The energy gap is 3.64 eV in Zn0.59Be0.41Se, against 2.16 eV in Sr₂ZnCu₂(SeO)₂.

YbMo₆Se₈ is metallic, so its energy gap is 0 eV.

The valence and conduction bands of ytterbium sesquisulfide (Yb₂S₃) are separated by about 2.38 eV.